Ba3Zn6(TeO6)(Si2O7)2 has a forbidden gap of about 4.4 eV.

BaZr0.5Sn0.5O3 has a forbidden gap of 4.2 eV.